| formula | value [A per unit Cu fraction on the Ag site], experimental |
|---|---|
| InAgS2 (I-42d): Shrinkage of the lattice constant a per unit fraction of Ag replaced by Cu, from a linear (Vegard) fit over the whole range from AgInS2 (a = 5.879 A) to CuInS2 (a = 5.523 A); positive means that a decreases as Cu is added | 0.356 |
| InAgS2 (I-42d): Shrinkage of the lattice constant c per unit fraction of Ag replaced by Cu, from a linear (Vegard) fit over the whole range from AgInS2 (c = 11.204 A) to CuInS2 (c = 11.125 A); positive means that c decreases as Cu is added | 0.079 |